Laboratory data

## SnTe (Fm-3m, powder): Solubility limit of Ga on the Sn site: the highest nominal x at which Sn1.03-xGaxTe stays single-phase rock salt, its lattice constant falling linearly with x up to there; GaTe precipitates at higher x
Lab-measured results
value: 0.05 Ga atoms per formula unit